Mn5SiB2 has no forbidden gap: it is a metal.

For ErMn6Sn6, the forbidden gap is zero.

MnSb2Se4 and Mn2Ga2S5 have forbidden gaps of 0.31 and 1.58 eV, respectively.

The forbidden gap in BiMnO3 amounts to approximately 0.9 eV.

Another example is ErMnO3, with a forbidden gap of 1.6 eV.

MgBr2 is known to have a forbidden gap of approximately 8.2 eV.

The conduction band of Mg2Ge lies 0.54 eV above its valence band.

What is the forbidden gap of Na4MgSi2Se6? It is 2.85 eV.

Another example is Mg3Sb1.1Bi0.9, with a forbidden gap of 0.24 eV.